Ba0.6Sr0.4TiO3
Forbidden gap: 3.1 eV

LiSrAlF6
Forbidden gap: 10.4 eV

SrPtAs
Forbidden gap: 0 eV

SrTi(PO4)2
Forbidden gap: 3.6 eV

Sr0.5Rb0.5BiO3
Forbidden gap: 0 eV

Sr2Ni0.2Zn0.8TeO6
Forbidden gap: 4.05 eV

SrC6
Forbidden gap: 0 eV

Rh2Sr
Forbidden gap: 0 eV

SrCdGeSe4
Forbidden gap: 1.9 eV

SrCu2O2
Forbidden gap: 3.3 eV